Zr3Sn has no gap: it is a metal.

For ZrSi2, the gap is zero.

The gap in LiZnAs amounts to 1.51 eV.

Take the gap of ZnGa2GeN4 to be 3.02 eV.

How wide is the gap in SmZnAsO? It's 1.9 eV.

What is the gap of Ru2UZn20? It has none, as it is a metal.

Li2ZnSnS4 has a wider gap (2.87 eV) than ZnGeAs2 (1.15 eV).

The gap of ZnLu2S4 is 3.7 eV.

The gap in Ba1.25Sr0.75ZnWO6 amounts to 3.34 eV.